| Compound | Band gap (eV) |
|---|---|
| Kr | 11.61 |
| LaNiO3 | 0 |
| LaGaO3 | 4.4 |
| La3Sb4Au3 | 0.15 |
| Sr0.93La0.07TiO3 | 3.15 |
| LaSeF (P4/nmm) | 2.2 |